| Crystal | Eg (eV) |
|---|---|
| BaSnS2 | 2.4 |
| Ba2DySbO6 | 4.52 |
| Ba5In4Te4S7 | 2.13 |
| BaCsFe4As4 | 0 |